Some typical values of the energy gap are 0.74 eV for thallium monoselenide (TlSe), 1.4 eV for TlS₂, 1.28 eV for HgTlS₂, 2.4 eV for CdTm₂S₄, 1.3 eV for CeTmS₃ and 2.61 eV for TmV₂BiO₈.